Table 6. Bandgap of some solids
Material	E_g (eV)
Sr2MoO4	0
PrFeO3	1.99
BiOI	1.79
CeNiAsO	0
CeTi2O6	2.7
ZnO	3.35